Band gap
- FeZnMo3O8: 1.2 eV
- Cs2FeP2Se6: 2.02 eV